Experimental results

Sr3CuPtO6 (C2/c) was studied experimentally, and its unit cell equals a = 9.31 Å, b = 9.72 Å, c = 6.68 Å.

As measured, RbB3O5 (P212121) is found to have a unit cell of a = 6.24 Å, b = 8.438 Å, c = 8.719 Å, 12.75 Å³ per atom.

Cs4SiTe4 (P-43n, 293 K) was studied experimentally, and its unit cell equals a = 15.081 Å, 47.64 Å³ per atom.

As measured, MnC6O6N2H6 (P-1, 293 K) is found to have a unit cell of 10.04 Å³ per atom.

As measured, Cd0.7246Zn0.2754S (P63mc) is found to have a unit cell of c = 6.593 Å.

As measured, CoH2Cl2O (Pnma, 298 K) is found to have a unit cell of a = 8.826 Å, b = 3.545 Å, c = 11.3 Å, 14.73 Å³ per atom.

C17H20N2O4 (P21/c, 295 K) was studied experimentally, and its unit cell equals a = 12.289 Å, b = 11.14 Å, c = 24.345 Å.

As measured, LiNb3(Bi2O7)2 (C2/c) is found to have a unit cell of a = 13.035 Å, b = 7.647 Å, c = 12.217 Å.